The bandgap is 1.59 eV for KCeSe₄, 3.33 eV for CsBa₂GeS₄Cl, 2.8 eV for Bi₃O₄Cl, 2.53 eV for Hg₄BiSe₂Cl₅, 3.9 eV for SnCl₂, 9.4 eV for LiCl, 2.42 eV for CsSnBrCl₂, 3.5 eV for Hg₂Cl₂, 1.14 eV for Y₂Cl₃ and 1.4 eV for Ca₃Cu₂O₄Cl₂.